NaSbO3 is characterized by a bandgap of 3.6 eV. It takes 5.06 eV to lift an electron across the bandgap of Na2H3C3N3O4. Bi0.5Na0.5TiO3 has a bandgap of 3.3 eV. How wide is the bandgap in Na2SrGeS4? It's 3.8 eV. Take the bandgap of Na3Sn2ClF6 to be about 3.88 eV. Na6CdS4 has a bandgap of 2.92 eV.